Another example is RbZn2BO3Cl2, with a bandgap of 6.26 eV. The accepted value for the bandgap of Li0.95Zn0.05Ge1.95Ga0.05N3 is about 3.81 eV. For SrZnSiSe4, the bandgap is 1.93 eV. Cu2ZnSn0.5Ge0.5S4 and Zn0.07Cd0.93S have bandgaps of 1.94 and 2.5 eV, respectively. Zn2SiO4's bandgap is 5.4 eV.